Sn2PClO4 (Ama2) | measured | unit cell a = 13.52 Å, b = 8.673 Å, c = 4.74 Å, 17.37 Å³ per atom
SrSeO4 (P21/c) | measured | unit cell b = 7.34 Å
ScN (Fm-3m) | measured | unit cell a = 4.44 Å, 10.94 Å³ per atom
V2P3H19C6N2O11 (P-1, 100 K) | measured | unit cell 9.88 Å³ per atom
HfAl3 (I4/mmm, powder) | measured | unit cell a = 3.988 Å, c = 17.14 Å
SrB2S4 (P21/c) | measured | unit cell 18.67 Å³ per atom
Nb3Ir (Pm-3n) | measured | unit cell a = 5.134 Å, 16.92 Å³ per atom
C17H12BrF5N2 (P1, 293 K) | measured | unit cell 11.10 Å³ per atom